{"formula": "C (P63/mmc, monolayer, graphene monolayer): G+ shift per uniaxial strain (not pressure), transverse contraction set by substrate Poisson ratio 0.33", "source": "measured", "value [cm-1/%]": -10.8}
{"formula": "P (Cmce, few layer, orthorhombic black phosphorus): strain coefficient (not pressure) of Ag2 Raman mode, uniaxial tensile strain along armchair", "source": "measured", "value [cm-1/%]": 1.61}
{"formula": "P (Cmce, few layer, orthorhombic black phosphorus): strain coefficient (not pressure) of Ag1 Raman mode, uniaxial tensile strain along armchair", "source": "measured", "value [cm-1/%]": -2.05}
{"formula": "C (P63/mmc, few layer, 2 layers, Bernal (AB) stacked bilayer): G+ sub-band shift per percent uniaxial tensile strain (not pressure)", "source": "measured", "value [cm-1/%]": -9.9}
{"formula": "C (P63/mmc, monolayer, monolayer graphene): magnitude of 2D band shift per percent uniaxial strain (strain, not pressure, coefficient); band rises under compression", "source": "measured", "value [cm-1/%]": 60}
{"formula": "C (P63/mmc, monolayer, monolayer graphene): uniaxial strain coefficient (not pressure) of G+, compression near zero strain, per % of compressive strain magnitude", "source": "measured", "value [cm-1/%]": 10.1}
{"formula": "P (Cmce, few layer, orthorhombic black phosphorus): strain coefficient (not pressure) of Ag2 Raman mode, uniaxial tensile strain along zigzag", "source": "measured", "value [cm-1/%]": -1.93}
{"formula": "P (Cmce, few layer, black phosphorus (orthorhombic, puckered layers)): uniaxial strain coefficient (not pressure), Ag1, zigzag compressive, magnitude", "source": "measured", "value [cm-1/%]": 0.86}